{"formula": "Tl2Mn2O7 (Fd-3m)", "source": "measured", "Curie temperature [K]": 123.2}
{"formula": "Bi2NiMnO6 (C2, by SQUID magnetometry, on a polycrystal)", "source": "measured", "Curie temperature [K]": 140}
{"formula": "UIr (P21/c)", "source": "measured", "Curie temperature [K]": 46}
{"formula": "B6CeCo12 (R-3m, of the Co moments, the lower end of a 130–140 K range, from magnetic measurements, on an arc-melted sample, for Co)", "source": "measured", "Curie temperature [K]": 130}
{"formula": "GdInPt (P-62m)", "source": "measured", "Curie temperature [K]": 67.5}
{"formula": "EuCu5 (P6/mmm)", "source": "measured", "Curie temperature [K]": 57}
{"formula": "Ce7Rh3 (P63mc)", "source": "measured", "Curie temperature [K]": 6.8}
{"formula": "Ce2Te5 (Cmcm, roughly, by resistivity and heat capacity, on a single crystal)", "source": "measured", "Curie temperature [K]": 5.2}
{"formula": "HfCo2Sn (Fm-3m, by magnetometry, on a polycrystal)", "source": "measured", "Curie temperature [K]": 432}
{"formula": "FeB (Pnma, on an arc-melted and annealed sample)", "source": "measured", "Curie temperature [K]": 590}
{"formula": "GdPd (Cmcm, from the heat capacity)", "source": "measured", "Curie temperature [K]": 40}
{"formula": "O7V2Yb2 (Fd-3m, of the V moments, by magnetic susceptibility and neutron scattering, on a single crystal, for V)", "source": "measured", "Curie temperature [K]": 70}
{"formula": "Ni2MnIn (Fm-3m, roughly, of the Mn moments, for Mn)", "source": "measured", "Curie temperature [K]": 315}
{"formula": "EuB6 (Pm-3m, the upper of two ferromagnetic transitions)", "source": "measured", "Curie temperature [K]": 15.3}
{"formula": "MnFe2O4 (Fd-3m, roughly)", "source": "measured", "Curie temperature [K]": 573}
{"formula": "Mn3AlC (Pm-3m, on an induction-melted alloy)", "source": "measured", "Curie temperature [K]": 288.1}